La6Ni6P17 is metallic, so its forbidden gap is 0 eV. La3Tl is metallic, so its forbidden gap is 0 eV. The forbidden gap in La3NbO7 amounts to approximately 3.9 eV. What is the forbidden gap of La4Ge3S6O6? It is 3.67 eV. The conduction band of LaZnPO lies 1.5 eV above its valence band. The valence and conduction bands of SrLaCuS3 are separated by 1.86 eV. Lanthanum monotelluride is a metal, with no forbidden gap. $E_g$(SrLa2Ti3O10) = 3.14 eV. BiLa is a metallic conductor, and has no forbidden gap. Lanthanum aluminum germanide (LaAlGe) has a forbidden gap of 0 eV. It is a metal.